Reported measurements

compound	value (lab-measured) [pm]
TaTe2 (C2/m, film, 1 layer): Apparent STM step height above graphene of monolayer TaTe2 islands in the trigonal prismatic (1H) phase (absolute height, ±6 pm; lower than the 732 pm of coexisting octahedral 1T islands)	681
K5As2Au (P63/mmc): Au-P bond length in the linear P-Au-P anion when all As in K5AuAs2 is replaced by P (x = 1, K5AuP2); shorter than the Au-As bond of 246.0 pm in unsubstituted K5AuAs2	236.8
As2O3 (P21/c): Mean Sb-O bond length in claudetite-type As2O3 with half the As replaced by Sb in an ordered way (AsSbO3, x = 0.5); the mean As-O bond in the same crystal is 180 pm	195
Bi2Pt (Pa-3): Lattice constant a (hexagonal axes) of trigonal P31m gamma-PtBi2, the high-temperature polymorph of cubic Pa-3 PtBi2	657.3
Na3YCl6 (P21/c): Lattice constant a (hexagonal axes, Z = 3) of the low-temperature R-3 (stuffed LiSbF6-type) polymorph of Na3YCl6, formed from the monoclinic P21/c cryolite-type phase	697.3
Ba(FeAs)2 (I4/mmm): Fe-P bond length in BaFe2As2 with 29% of the As replaced by P (the Fe-As bond in the undoped crystal is 239.82 pm)	227.2
RuN2 (Pnnm): Lattice constant a (Pnnm) at a pressure of 28 GPa, down from 407.3 pm at ambient pressure	400.3